For ZnEuGeS₄, the band gap is about 2.26 eV. Cobalt digermanide is a metal, with no band gap. Y₅Ge₃ is metallic, so its band gap is 0 eV. Take the band gap of Na₂ZnGe₂Se₆ to be approximately 2.36 eV. Hf₃Ge₂ is a metal (Eg = 0 eV). CsBiGeS₄ exhibits a band gap of around 2.28 eV.